Table 3. Bandgap of some solids
Material	Eg (eV)
SrFe4As12	0
PrOs4As12	0
Tl2Sn(AsSe3)2	1.08
RuAs2	0.8
AsPd5	0
FeAs2	0.2
LaPd2As2	0
NaAsS2	2.23
EuAuSb	0
Au2Al	0